Bandgap
- mercury indium sulfide: 2.0 eV
- Hg₃Se₂Cl₂: 3.2 eV
- In1.6Ga0.4HgSe4: 1.69 eV
- KHgSb: 0.2 eV
- HgMg₃: 0 eV
- Cd₄HgTe₅: 1.05 eV